BiFeWO₆ is known to have a band gap of about 2.35 eV. TmV₂BiO₈ has a band gap of approximately 2.61 eV.